The valence and conduction bands of CdDy2S4 are separated by 2.5 eV. What is the band gap of Cu2I2Se6? It is 1.95 eV. Cu2S (chalcocite) possesses a band gap of around 1.2 eV. CuBr (Eg = 2.99 eV) is a semiconductor. Eg(Cu2CdSiS4) = 2.45 eV. CsCu2Br3 is a wide-gap material whose band gap is about 3.89 eV. Consider RbCu2VS4, which has a band gap of 1.45 eV. For Cu3TiO4, Eg = 2.15 eV. Cu6Si6O18's band gap is 3.52 eV. The accepted value for the band gap of LaOCuS is 3.1 eV.